Measured properties

K3Fe2Se4 (Pnma) by measurement -> unit cell a = 7.43 Å, b = 11.34 Å, c = 12.02 Å, 28.1 Å³ per atom
RbSmMo2O8 (Pbcn, 300 K) by measurement -> unit cell a = 5.14 Å, b = 18.82 Å, c = 8.16 Å, 16.5 Å³ per atom
GdP2H9O10 (Pnna) by measurement -> unit cell a = 9.93 Å, b = 11.59 Å, c = 7.22 Å, 9.4 Å³ per atom
Ca0.8Eu0.2ZrO3 (Pnma, 300 K) by measurement -> unit cell a = 5.78 Å, b = 8.07 Å, c = 5.64 Å